For AGGS, the band gap is about 2.8 eV. The valence and conduction bands of titanium trisulphide are separated by 1.07 eV. KAgCdS2 is known to have a band gap of 1.92 eV. With a band gap of around 1.68 eV, HgSb4S8 is a semiconductor.